Measured properties

## YbV4O8 (P21/c, 150 K)
Measured results
unit cell: 10.64 Å³ per atom